Reported measurements

Q: What unit cell has been measured for Na3Sr3GaAs4 (P63mc)?
A: a = 9.6 Å, c = 7.53 Å, 27.3 Å³ per atom.

Task: give the experimental result for Sr2CdPt2 (Immm, 293 K).
Answer: unit cell a = 4.56 Å, b = 5.94 Å, c = 9.19 Å, 24.9 Å³ per atom

Task: give the experimental result for Li3GaB2O6 (P-1).
Answer: unit cell 9.5 Å³ per atom

Q: What unit cell has been measured for BaLiB9O15 (R3c, 290 K)?
A: a = 10.97 Å, c = 17.05 Å, 11.4 Å³ per atom.

Q: What unit cell has been measured for ErVO4 (I41/a)?
A: c = 11.14 Å.

Q: What unit cell has been measured for ZrTiCuO5 (P212121, 295 K)?
A: a = 3.59 Å, b = 6.7 Å, c = 14.67 Å, 11.0 Å³ per atom.

Q: What unit cell has been measured for C10H22MnN4O16P4 (P-1, 153 K)?
A: a = 7.44 Å, b = 8.57 Å, c = 9.68 Å.

Task: give the experimental result for TiC0.73N0.27 (Fm-3m, 298 K).
Answer: unit cell a = 4.3 Å

Task: give the experimental result for Co3Te2P2O14 (C2/m, 300 K).
Answer: unit cell 13.0 Å³ per atom

Task: give the experimental result for Yb2Co12P7 (P-6, powder, hexagonal Zr2Fe12P7-type).
Answer: unit cell a = 9.02 Å, c = 3.58 Å

Task: give the experimental result for LiFePO4 (Pnma, powder, olivine (triphylite), Pnma setting, 300 K).
Answer: unit cell a = 10.34 Å, b = 6.02 Å, c = 4.7 Å

Task: give the experimental result for YbS (Fm-3m).
Answer: unit cell a = 5.68 Å, 22.9 Å³ per atom

Task: give the experimental result for Bi0.6Sb1.4Te3 (R-3m).
Answer: unit cell a = 4.3 Å, c = 30.43 Å

Q: What unit cell has been measured for Tl2SnS3 (C2/m)?
A: 27.1 Å³ per atom.

Q: What unit cell has been measured for Na4Ge2Te5 (P-1)?
A: 31.2 Å³ per atom.

Q: What unit cell has been measured for Hf2SeB (P63/mmc)?
A: a = 3.52 Å.